Cu3YSe3
Bandgap: 0.88 eV

Cu2ZnSnS0.92Se3.08
Bandgap: 1.19 eV

Cu6PS5Cl
Bandgap: 2.22 eV

CaCuO2
Bandgap: 1.5 eV